| Compound | E_g (eV) |
|---|---|
| CrSiTe3 | 0.4 |
| FeCr2O4 | 2.5 |
| La2CrO6 | 2.39 |
| Bi2FeCrO6 | 1.5 |
| Cr7C3 | 0 |
| Cr | 0 |
| IrCr3 | 0 |
| CrSb | 0 |
| LaCrO3 | 3.21 |
| CrTe | 0 |